The gap of Cu1.93Zn0.98Si1.03Se4 is 2.22 eV.

The conduction band of CsCuPSe3 lies around 2.44 eV above its valence band.

For ScCu, the gap is zero.

CuGaSnSe4 is characterized by a gap of 1.42 eV.